[measured] Gd2Si3Rh (P63/mmc): unit cell = a = 8.11 Å, c = 7.98 Å
[measured] FeH4C3O5 (Pc, 296 K): unit cell = 10.4 Å³ per atom
[measured] In6S7 (P21/m): unit cell = 22.9 Å³ per atom
[measured] C13H4F2N2S (P21/c, 298 K): unit cell = 12.1 Å³ per atom
[measured] Rb2ZrF6 (P-3m1): unit cell = a = 6.16 Å, c = 4.82 Å
[measured] Na8Ga5.52Si40.48 (Pm-3n, type-I clathrate, 302 K): unit cell = a = 10.32 Å
[measured] KTbH6C4O11 (C2/c, 296 K): unit cell = 11.5 Å³ per atom
[measured] Zr2Al3 (Fdd2): unit cell = a = 9.6 Å, b = 13.91 Å, c = 5.57 Å
[measured] B (R-3m): unit cell = a = 4.92 Å, c = 12.58 Å, 7.3 Å³ per atom
[measured] CuC4O2N10H12 (P21/c, 294 K): unit cell = 9.3 Å³ per atom
[measured] CsLuCdTe3 (Cmcm, 293 K): unit cell = a = 4.44 Å, b = 16.84 Å, c = 11.67 Å, 36.4 Å³ per atom
[measured] NdInCu2 (Fm-3m): unit cell = a = 6.74 Å
[measured] Dy2Ni2Ga0.8Al0.2 (Immm): unit cell = a = 4.18 Å, b = 5.36 Å, c = 8.28 Å
[measured] KCdN3O6 (Pm-3): unit cell = a = 5.33 Å, 13.7 Å³ per atom
[measured] Zr2PTe2 (R-3m, powder, 3R-Ta2CS2 type, hexagonal setting): unit cell = a = 3.81 Å
[measured] Na3Fe3P4O16 (C2/c): unit cell = 12.7 Å³ per atom